Laboratory data

C9H5O2 (P-1, 173 K) by measurement -> unit cell 10.1 Å³ per atom
C10H2KO8S4 (P-1, 293 K) by measurement -> unit cell 13.7 Å³ per atom
Sm0.6Gd2.4S4 (I-43d, 295 K) by measurement -> unit cell a = 8.47 Å
Nb0.97Ni0.03B2 (P6/mmm) by measurement -> unit cell a = 3.1 Å, c = 3.24 Å
Ba2CuB2O6 (Pnma) by measurement -> unit cell a = 8.02 Å, b = 11.29 Å, c = 13.89 Å, 14.3 Å³ per atom
K2SeBr6 (Fm-3m) by measurement -> unit cell a = 10.36 Å, 30.9 Å³ per atom
N2O3 (P212121) by measurement -> unit cell a = 5.07 Å, b = 6.48 Å, c = 8.63 Å, 14.2 Å³ per atom
Li7Pb2 (P-3m1) by measurement -> unit cell a = 4.75 Å, c = 8.59 Å, 18.7 Å³ per atom
PtSb2 (Pa-3, powder) by measurement -> unit cell a = 6.43 Å
CoNb4Se8 (P63/mmc, 2x2 ordered Co-intercalated 2H-NbSe2, 295 K) by measurement -> unit cell a = 6.92 Å, c = 12.39 Å
LaNiPO (P4/nmm, 296 K) by measurement -> unit cell a = 4.05 Å, c = 8.1 Å, 16.6 Å³ per atom
Ag2CoAlF7 (Imma, powder) by measurement -> unit cell a = 7.25 Å, b = 10.16 Å, c = 7.6 Å
Nb2SnC (P63/mmc, powder) by measurement -> unit cell a = 3.23 Å, c = 13.87 Å
Lu0.99Sc0.99Tm0.02O3 (Ia-3) by measurement -> unit cell a = 10.11 Å
FeS (P63/mmc) by measurement -> unit cell a = 3.43 Å, c = 5.68 Å, 14.5 Å³ per atom
K2Gd2Sb2Se9 (C2/m) by measurement -> unit cell 28.2 Å³ per atom
VP2H4O9 (P4/ncc) by measurement -> unit cell a = 8.95 Å, c = 7.96 Å, 10.0 Å³ per atom
Mg0.5Zn0.5Al2O4 (Fd-3m) by measurement -> unit cell a = 8.07 Å
KC3ON7H4 (P21, 153 K) by measurement -> unit cell 11.1 Å³ per atom
FeH4Ru2C6Cl6O8 (P21/c, 120 K) by measurement -> unit cell 17.2 Å³ per atom
NaBS2 (R-3c) by measurement -> unit cell a = 15.12 Å, c = 7.51 Å, 20.7 Å³ per atom
Ba2MgWO6 (Fm-3m, 295 K) by measurement -> unit cell a = 8.13 Å
ThSi2 (I41/amd) by measurement -> unit cell a = 4.13 Å, c = 14.38 Å
Sr2Si (Pnma) by measurement -> unit cell a = 8.11 Å, b = 5.15 Å, c = 9.54 Å
ZrSnH4NF7 (Pmna) by measurement -> unit cell a = 8.43 Å, b = 6.12 Å, c = 12.67 Å, 11.7 Å³ per atom
CuH6C6N2O4 (C2/c, 295 K) by measurement -> unit cell 10.0 Å³ per atom
ZrC (Fm-3m, polycrystal) by measurement -> unit cell a = 4.7 Å
C4H6O3N2 (P212121, 293 K) by measurement -> unit cell a = 6.65 Å, b = 7.95 Å, c = 10.85 Å, 9.6 Å³ per atom
CuInP2Se6 (P-31c, powder, 295 K) by measurement -> unit cell a = 6.39 Å
YNi2B2C (I4/mmm) by measurement -> unit cell c = 10.57 Å
TlAlAs2O7 (P-1) by measurement -> unit cell a = 6.27 Å, b = 6.32 Å, c = 8.17 Å
Pb8F14I2 (Cmcm, orthorhombic low-temperature ferroelastic phase, Bmmb, Bmmb setting, 296 K) by measurement -> unit cell a = 6.07 Å, c = 25.08 Å